The accepted value for the gap of CeScO3 is approximately 2.91 eV.

NiSc2 has no gap: it is a metal.

The gap is 5.4 eV in KSc(SeO3)2, against 3.61 eV in ScV0.4P0.6O4.

ScAu is a metal ($E_g$ = 0 eV).

Os2Sc is a metallic conductor, and has no gap.

The gap of ScV6Sn6 is 0 eV, as it is metallic.

Ba3Sc2Cu2S2O5 is characterized by a gap of approximately 3.27 eV.

Another example is ScCuCa0.01O2, with a gap of 3.91 eV.

Mg(ScS2)2 exhibits a gap of about 3.0 eV.